Table 4. Bandgap of some solids
Material	Eg (eV)
Eu(CdP)2	1.23
CdTl2SnSe4	1.39
CdDy2S4	2.5
CdIn2Se2S2	1.95
CdLa2S4	2.6
CsCdTbSe3	2.67